The valence and conduction bands of Cd0.9716Zn0.0284Te are separated by 1.53 eV.

The band gap in Ag2SnTe3 amounts to approximately 0.08 eV.

For SmTe, the band gap is around 0.63 eV.

For PbBi2Te4, the band gap is approximately 0.2 eV.